Energy gap
- SnTe(PbSe)₄: 0.14 eV
- Pb0.1Cd0.9I2: 2.96 eV
- Pb₅(VO₄)₃Cl: 2.99 eV
- PbBiO₂Br: 2.47 eV